For V3Ni, the band gap is zero. The band gap of V2GeN is 0 eV, as it is metallic. The accepted value for the band gap of manganese(II) metavanadate (MnV2O6) is 1.31 eV. Vanadium tetrasulfide (VS4) is characterized by a band gap of 1.0 eV. GeV4S8 (F-43m) has a 0.3 eV band gap. Ga5V2 is metallic, so its band gap is 0 eV. What is the band gap of vanadium trialuminide (VAl3)? It has none, as it is a metal. TaV2 is a metallic conductor, and has no band gap. With a band gap of approximately 2.24 eV, divanadium pentoxide (V2O5) is a semiconductor. Tetravanadium heptoxide ($E_g$ = 0.15 eV) is a narrow-gap material.